Reported measurements

Researchers measured Ce2Fe2S2O3 (I4/mmm, powder) and found that its unit cell is a = 4.012 Å, c = 17.689 Å.

Researchers measured NaPW2O8 (P21/m) and found that its unit cell is 12.72 Å³ per atom.

Researchers measured Sb2Te2.01Se0.99 (R-3m) and found that its unit cell is a = 4.192 Å, c = 29.939 Å.

Researchers measured CeP2H2CO6 (C2/m, 296 K) and found that its unit cell is 12.24 Å³ per atom.

Researchers measured C3H6O3N4 (Pna21, 293 K) and found that its unit cell is a = 12.618 Å, b = 5.187 Å, c = 9.874 Å, 10.10 Å³ per atom.

When BiRhC8O8F12 (Pna21, 173 K) is measured, the unit cell is a = 9.771 Å, b = 12.399 Å, c = 13.032 Å, 13.16 Å³ per atom.

Researchers measured Ca0.72Sr0.28Co1.91As2 (I4/mmm) and found that its unit cell is a = 3.98 Å, c = 10.696 Å.

When C40H42 (P-1, 100 K) is measured, the unit cell is a = 6.584 Å, b = 9.219 Å, c = 13.54 Å.

Researchers measured Cs2SnBr6 (Fm-3m, powder) and found that its unit cell is a = 10.77 Å.

Researchers measured C7H6CuIN4 (P-1, 293 K) and found that its unit cell is 12.39 Å³ per atom.

When BaDy2CuO5 (Pnma) is measured, the unit cell is a = 12.206 Å, b = 5.673 Å, c = 7.136 Å, 13.73 Å³ per atom.

Researchers measured BaZr(PO4)2 (C2/m, powder, 298 K) and found that its unit cell is a = 8.563 Å, b = 5.308 Å, c = 7.896 Å.

Researchers measured CdAg4Ge2S7 (Cc) and found that its unit cell is a = 17.436 Å, b = 6.833 Å, c = 10.535 Å.

When CuC4N8H12 (P-1, 293 K) is measured, the unit cell is 9.36 Å³ per atom.

When Mo (Im-3m) is measured, the unit cell is a = 3.147 Å, 15.58 Å³ per atom.

Researchers measured RbCaCO3F (P-62m, 293 K) and found that its unit cell is a = 9.198 Å, c = 4.446 Å, 15.51 Å³ per atom.

When CsTiP2O7 (P21/c, 153 K) is measured, the unit cell is 14.48 Å³ per atom.

Researchers measured Ti5P4O20 (P212121, 293 K) and found that its unit cell is a = 7.456 Å, b = 12.812 Å, c = 14.447 Å, 11.90 Å³ per atom.

Researchers measured BaSm2CuO5 (P4/mbm, powder, 295 K) and found that its unit cell is a = 6.636 Å, c = 5.799 Å.

Researchers measured C3H7N9Te (P21/c, 200 K) and found that its unit cell is 11.56 Å³ per atom.

Researchers measured InCuSe2 (I-42d, powder) and found that its unit cell is a = 5.784 Å, c = 11.627 Å.

When Tb2CrSbO7 (Fd-3m, 295 K) is measured, the unit cell is a = 10.22 Å.

When LaMg2Ni9 (R-3m) is measured, the unit cell is a = 4.924 Å, c = 23.875 Å.

Researchers measured Sc6FeSb2 (P-62m) and found that its unit cell is a = 7.587 Å, c = 3.937 Å, 21.81 Å³ per atom.